Consider KLaTiO4, which has a gap of 4.09 eV.

CrOCl has a 2.8 eV gap.

The accepted value for the gap of Li2RuO3 is around 0.11 eV.

Ti0.997V0.003O2 possesses a gap of about 3.16 eV.

DyOCl is characterized by a gap of 5.72 eV.

Going from ZnFe4CoO8 to NaBiO3, the gap rises from 1.31 eV to 2.6 eV.

How wide is the gap in Li2WO4? It's about 4.1 eV.

Ca2FeOsO6 (E_g = 1.2 eV) is a semiconductor.

With a gap of 7.2 eV, YOF is an insulator.